Reported measurements

compound & method & unit cell \\
\hline
La4Se3O4 (Amm2) & experiment & b = 4.094 Å \\